The forbidden gap of Mo₆Te₈ is 0 eV, as it is metallic.

La₂Mo₃O₁₂ possesses a forbidden gap of 3.6 eV.

The forbidden gap in Dy₂Mo₂O₇ amounts to 0.17 eV.

For Mo₅Ge₃, the forbidden gap is zero.